Some typical values of the energy gap are 0 eV for UCoGe, 1.82 eV for Co(SbO₃)₂, 1.38 eV for copper cobaltite and 0 eV for KCo₂As₂.